| Crystal | $E_g$ (eV) |
|---|---|
| Li0.1Zn0.9Ge1.1Ga0.9N3 | 3.1 |
| Li2BaGeS4 | 3.66 |
| Li3N | 2.2 |
| Li2ZnSnS4 | 2.87 |
| Li2CoSnS4 | 2.42 |
| LiF | 13.7 |
| LiAl | 0 |
| LiB3O5 | 7.78 |
| Li2In2GeSe6 | 2.3 |
| Li2O | 8.0 |